The bandgap is 1.12 eV for In8S2.82Te12.18 and 1.4 eV for zinc indium telluride (ZnIn2Te4).